The conduction band of Ba3In2O5Cu2S1.5Se0.5 lies 1.65 eV above its valence band.

What is the band gap of BaSe3? It is approximately 1.6 eV.